Band gap
- Ti2Co: 0 eV
- Sr0.95Ti0.95Cu0.05O3: 3.27 eV